Consider Cs2NaY0.997Ce0.003Br6, which has a bandgap of approximately 6.16 eV. Barium bromide fluoride (BaBrF) exhibits a bandgap of about 8.3 eV. Eg(Re6S8Br2) = 1.7 eV. How wide is the bandgap in copper(I) tetrabromoaluminate (CuAlBr4)? It's 4.39 eV.